Some typical values of the band gap are 1.8 eV for YbTe, 1.0 eV for YbS, 4.9 eV for Yb₂O₃, 0.4 eV for Yb(MnSb)₂, 1.35 eV for YbMnO₃ and 0 eV for YbCu₂Si₂.